Zinc indium selenide (ZnIn2Se4)'s band gap is around 1.82 eV.

The band gap of SnS0.8Se1.2 is approximately 1.53 eV.

Indium(II) selenide (InSe) has a 1.25 eV band gap.

Gd4O4Se3 is a semiconductor. Its band gap is 1.46 eV.

The band gap of Rb3Cu8Se6 is 0 eV, as it is metallic.

It takes approximately 1.59 eV to lift an electron across the band gap of Cu6GeWSe8.